Energy gap
- BaBiBS4: 2.34 eV
- Bi3Re3O11: 0 eV